Values from experiment

Experiments find that MnPSe3 (R-3, optical transmission, 295 K) has a band gap of 2.29 eV.
Experiments find that Ba5Ta4O15 (P-3m1, powder, UV-vis diffuse reflectance) has a band gap of 3.98 eV.
Experiments find that SnCl2 (Pnma, diffuse reflectance, 300 K) has a band gap of 3.9 eV.
Experiment gives Sb4O5Cl2 (P21/c, powder, monoclinic, UV-vis diffuse reflectance) a band gap of 3.28 eV.
Experiments find that La2Mo3O12 (C2/c, powder, crystalline La2Mo3O12 with isolated MoO4 tetrahedra, diffuse reflectance) has a band gap of 3.6 eV.
Experiment gives Bi2Se3 (R-3m, layered, ambient-pressure phase, optical) a band gap of 0.16 eV.
Experiments find that Cu2ZnGeS1.92Se2.08 (I-4, external quantum efficiency edge) has a band gap of 1.67 eV.
Experiment gives CdAl2Se4 (I-4, optical energy gap, 13 K) a band gap of 3.08 eV.